| Crystal | Bandgap (eV) |
|---|---|
| AuTeI | 0.9 |
| Cu7GeSe5I | 1.37 |